Some typical values of the band gap are 3.57 eV for KTaO3 (perovskite), 0 eV for CoTa3S6, 3.22 eV for cobalt tantalate and 3.0 eV for AgNb0.35Ta0.65O3.